Some typical values of the forbidden gap are 7.21 eV for Sr₂Mg(BO₃)₂, 3.4 eV for Pb0.4Ca0.3Sr0.3MoO4, 4.7 eV for SrGa₂O₄, 3.13 eV for Sr₂CdGe₂OS₆, 6.36 eV for KSrCO₃F and 3.52 eV for Sr₂ZnSn₂OS₆.